Some typical values of the band gap are 0.52 eV for Eu(CdSb)₂, 3.54 eV for Sb₂PbO₆, 1.2 eV for RuSb₂Te and 1.44 eV for CuPb₁₃Sb₇S₂₄.